SbSeI (Pnma, Pnam setting): Spacing of the (040) planes in the Pnam setting (a quarter of the longest axis, c in Pnma) when 50% of the Se in SbSeI is replaced with S; down from 2.606 A in pure SbSeI in the same study by measurement -> value 2.57 A
Ru (Fm-3m): Lattice constant c of bulk Ru in the hcp structure, its stable form, instead of fcc by measurement -> value 4.2816 A